Measured properties

## CdTe (P63mc, nanostructure, wurtzite, micro-photoluminescence)
Measured results
band gap: 1.5 eV

## Cu2CdGeSe4 (I-42m, powder, external quantum efficiency edge)
Measured results
band gap: 1.1 eV

## LaCuTeO (P4/nmm, optical absorption edge, 293 K)
Measured results
band gap: 2.3 eV

## SnS0.12Se0.88 (Pnma, diffuse reflectance)
Measured results
band gap: 1.0 eV

## Te (P3121, trigonal, quoted from earlier literature)
Measured results
band gap: 0.3 eV

## Bi2Te3 (R-3m, rhombohedral tetradymite, earlier experiments)
Measured results
band gap: 0.1 eV

## PbBiO2Br (I4/mmm, optical absorption)
Measured results
band gap: 2.6 eV

## Zn0.33Cd0.67Se (P63mc, free-exciton photoluminescence at room temperature)
Measured results
band gap: 2.0 eV

## LiZnPS4 (I-4, powder, optical gap)
Measured results
band gap: 3.4 eV

## Cu2GeS1.8Se1.2 (Imm2, quantum-efficiency edge, 295 K)
Measured results
band gap: 1.4 eV

## KNa2Sb (Fm-3m, film, band-edge photoluminescence, 295 K)
Measured results
band gap: 1.4 eV

## TlBr (Pm-3m, luminescence excitation spectra)
Measured results
band gap: 2.6 eV

## Bi2Te0.78Se2.22 (R-3m, rhombohedral tetradymite, random anion alloy, infrared ellipsometry, 10 K)
Measured results
band gap: 0.3 eV

## Bi2Te3 (R-3m)
Measured results
band gap: 0.2 eV

## Cd(InTe2)2 (I-42m, photoreflectance, 295 K)
Measured results
band gap: 1.2 eV

## Lu2SO2 (P-3m1, powder, diffuse reflectance)
Measured results
band gap: 4.5 eV